CoBi has no band gap: it is a metal. NiCo₂S₄ is a metal (Eg = 0 eV). Take the band gap of Co0.6Zn0.4Fe2O4 to be about 1.32 eV. YbGa₅Co has no band gap: it is a metal.